Reported measurements

Experiments find that Sc11Ir4 (Fm-3m) has a unit cell of a = 13.35 Å, 19.8 Å³ per atom.

Experiments find that Be2B (Fm-3m) has a unit cell of a = 4.67 Å, 8.5 Å³ per atom.

Experiment gives CsB6H6 (Fm-3) a unit cell of a = 11.28 Å, 13.8 Å³ per atom.

Experiment gives Sr2Al6O11 (Pnnm) a unit cell of a = 4.88 Å, b = 21.91 Å, c = 8.4 Å, 11.8 Å³ per atom.

Experiments find that Tl2Cr3O12 (Pbcn, 293 K) has a unit cell of a = 12.87 Å, b = 8.72 Å, c = 8.7 Å, 14.3 Å³ per atom.

Experiments find that TlP2HO7 (P21/c, 295 K) has a unit cell of 12.7 Å³ per atom.

Experiment gives K14ZnGe16 (Pmn21, 150 K) a unit cell of a = 20.14 Å, b = 6.99 Å, c = 14.04 Å, 31.9 Å³ per atom.

Experiments find that Cs3Bi2 (C2/c) has a unit cell of a = 10.08 Å, b = 10.32 Å, c = 10.14 Å.